Reported measurements

According to lab measurements, CaAl2Si2H4O10 (Pnma, 215 K) has a unit cell of a = 13.111 Å, b = 5.851 Å, c = 8.777 Å, 8.86 Å³ per atom. In the laboratory, KCr3O8 (C2/m, powder) shows a unit cell of a = 8.572 Å, b = 5.463 Å, c = 7.623 Å. According to lab measurements, NaTiSi2O6 (P-1, 190 K) has a unit cell of 10.93 Å³ per atom. According to lab measurements, Ca2Al2O5 (Ima2, powder) has a unit cell of a = 14.469 Å. In the laboratory, FePSe3 (R-3, powder, 15 K) shows a unit cell of a = 6.262 Å. In the laboratory, UPSe (P4/nmm, powder) shows a unit cell of a = 3.951 Å, c = 8.185 Å. According to lab measurements, NaCuHfS3 (Pnma, 173 K) has a unit cell of c = 9.872 Å. According to lab measurements, Co2Ti0.6V0.4Sn (Fm-3m) has a unit cell of a = 6.04 Å. According to lab measurements, Zn0.25Mn2.75O4 (I41/amd, tetragonal spinel) has a unit cell of a = 5.766 Å, c = 9.393 Å. According to lab measurements, TmSF (P4/nmm, powder, 293 K) has a unit cell of a = 3.729 Å, c = 6.811 Å. In the laboratory, LiMgPO4 (Pnma) shows a unit cell of a = 10.147 Å, b = 5.909 Å, c = 4.692 Å, 10.05 Å³ per atom. In the laboratory, OsAsS (P21/c, powder) shows a unit cell of c = 6.01 Å.